Ni3B is a metal (Eg = 0 eV).

The band gap of MgAlB4 is 0 eV, as it is metallic.

MgB7 possesses a band gap of 1.9 eV.

For Nb2B5, the band gap is zero.

What is the band gap of BMo2? It has none, as it is a metal.

Consider KZn2BO3Br2, which has a band gap of about 5.93 eV.

Mn5SiB2 has a band gap of 0 eV. It is a metal.

Another example is Pb2BO3Br, with a band gap of around 3.33 eV.

Mo2NiB2 is a metal (Eg = 0 eV).

WB2 is a metal (Eg = 0 eV).